Pt3Th7 is metallic, so its gap is 0 eV.

Consider platinum(II) sulfide (PtS), which has a gap of about 0.64 eV.

What is the gap of GdPt3Si? It has none, as it is a metal.

Dipotassium hexaiodoplatinate (K2PtI6)'s gap is about 1.36 eV.